Values from experiment

Experiment gives K2CaH2S2O9 (P21/m) a unit cell of 13.24 Å³ per atom.
Experiments find that BaSnS3 (Pnma) has a unit cell of a = 8.53 Å, b = 3.93 Å, c = 14.52 Å.